| Material | Energy gap (eV) |
|---|---|
| CuYO2 | 3.5 |
| LaRhO3 | 1.6 |
| Sm2Ti2O7 | 3.5 |
| Ti0.995Cu0.005O2 | 3.17 |